The valence and conduction bands of strontium selenide are separated by approximately 3.81 eV. Sr₂Co(BO₃)₂ is a wide-gap material with an energy gap of about 3.5 eV.